InN (P63mc, photoluminescence) by measurement -> band gap 0.7 eV
ZnTe (F-43m, film, optical transmission) by measurement -> band gap 2.2 eV
MgWO4 (P2/c, wolframite, monoclinic) by measurement -> band gap 4.1 eV
As0.7P0.3 (Cmce, photoluminescence peak, 295 K) by measurement -> band gap 0.3 eV
PtSe2 (P-3m1, few layer, 3 layers, 1T trilayer, scanning tunneling spectroscopy, 20 K) by measurement -> band gap 0.0 eV
Cu2CdSiS4 (Pmn21, powder, UV/Vis/NIR diffuse reflectance) by measurement -> band gap 2.5 eV
GaSe (P63/mmc, photoconductivity onset) by measurement -> band gap 1.9 eV
Bi1.99Sn0.01Te2Se (R-3m, doped, tetradymite type, ordered Te-Bi-Se-Bi-Te quintuple layers, ARPES) by measurement -> band gap 0.3 eV
Si (Fd-3m, diamond, photocurrent derivative spectroscopy, 296 K) by measurement -> band gap 1.1 eV
Sr2CdTeO6 (P21/c, powder, diffuse reflectance) by measurement -> band gap 3.8 eV
Ti3O5 (C2/m) by measurement -> band gap 0.1 eV
InGaZn9O12 (R-3m, powder, optical gap) by measurement -> band gap 3.0 eV
Si0.85Ge0.15 (Fd-3m, photoluminescence, 25 K) by measurement -> band gap 1.1 eV
EuCu2GeS4 (P3221) by measurement -> band gap 2.3 eV
CsAuBr3 (I4/mmm, optical measurement) by measurement -> band gap 1.6 eV
Ba0.928Ca0.072Si2 (Pnma, diffuse reflectance) by measurement -> band gap 1.2 eV
BaCu2Ge0.3Sn0.7Se4 (P31, optical) by measurement -> band gap 1.6 eV
ZnCr1.9Ho0.1Se4 (Fd-3m, doped, cubic normal spinel, UV-vis-NIR diffuse reflectance, 300 K) by measurement -> band gap 1.2 eV
LaTaN2O (Imma, optical measurement) by measurement -> band gap 2.0 eV
Ga2SbAs (F-43m, low-temperature photoluminescence) by measurement -> band gap 0.8 eV
Bi3SbO7 (P-1, powder, UV-vis diffuse reflectance) by measurement -> band gap 2.7 eV
GeS0.76Se0.24 (Pnma, diffuse reflectance) by measurement -> band gap 1.5 eV
Sr2Sb2O7 (Imma, powder, UV-vis diffuse reflectance) by measurement -> band gap 3.9 eV
SrCuO2 (Cmcm, polarized absorption, 300 K) by measurement -> band gap 1.4 eV